Some typical values of the band gap are 0.69 eV for Te2I and 2.0 eV for MnZnTe2.